Experimental results

| composition | band gap [eV], measured |
|---|---|
| BiOBr (P4/nmm, powder, tetragonal layered BiOBr, UV-visible diffuse reflectance) | 2.79 |
| BaTaO2N (Pm-3m, powder, cubic perovskite, UV-vis diffuse reflectance) | 1.7 |
| CdCu2GeSe4 (I-42m, 300 K) | 1.29 |
| Ga2O3 (Pna21, film, kappa, orthorhombic, XPS energy loss onset) | 5.1 |
| Sb2Se3 (Pnma, film, orthorhombic, external quantum efficiency) | 1.23 |
| GaAs (F-43m, film, photoluminescence peak at 10-300 K, 0 K) | 1.52 |
| GaTe (C2/m, nanostructure, 4 layers, room-temperature photoluminescence peak) | 1.67 |
| Cu2BaGeSe4 (P31, film, trigonal, UPS/IPES) | 1.9 |